| Compound | Band-gap energy (eV) |
|---|---|
| SnTe | 0.18 |
| Pb0.975Na0.025Se0.5S0.25Te0.25 | 0.28 |
| Sn1.03Te | 0.21 |
| Sb2Se1.5Te1.5 | 0.09 |